Measured properties

## CrSb (P63/mmc): Nearest-neighbour Cr-Cr Heisenberg exchange constant J1 (between adjacent Cr planes, along c), from the measured magnon dispersion of the A-type antiferromagnet; per pair, spin S = 3/2, positive means antiparallel spins are favoured
Experimental results
value: 23 meV

## Bi (R-3m, film): Band gap (positive = gap, negative = band overlap) fitted to Hall carrier density versus temperature, for a Bi/Sb superlattice of 10 A Bi / 2 A Sb with (0001) interfaces; the same fit, of limited absolute accuracy, gives -25 meV for a pure Bi film
Experimental results
value: -20 meV

## CrSb (P63/mmc): Third-neighbour Cr-Cr Heisenberg exchange constant J3, from the measured magnon dispersion of the A-type antiferromagnet; per pair, spin S = 3/2, positive means antiparallel spins are favoured
Experimental results
value: 5.2 meV

## CdS (P63mc, film, 4.2 K): Downward shift of the near-band-edge photoluminescence energy when CdS changes from wurtzite to zinc blende, at 4.2 K (positive means lower in zinc blende)
Experimental results
value: 101 meV

## La2NiO4 (Cmce, film, 12 nm, 25 K): Nearest-neighbour Ni-Ni exchange J1 (S = 1, each pair counted once, positive is antiferromagnetic) at nominally 0.0% biaxial strain in the NiO2 plane (on LSAT, a = 3.868 Å, equal to the source's bulk value); J1 rises with compression
Experimental results
value: 30.23 meV

## Ge(BiTe2)2 (R-3m, 4 K): Energy of the surface Dirac point relative to the Fermi level (negative = below it; not a band gap) in unsubstituted GeBi2Te4, the Sb-free end of the Ge(Bi,Sb)2Te4 series, from the tunnelling dI/dV minimum
Experimental results
value: -280 meV